{"formula": "Ba3V0.12Cr1.88O8 (R-3m, 200 K)", "source": "lab-measured", "unit cell": "a = 5.734 Å, c = 21.366 Å"}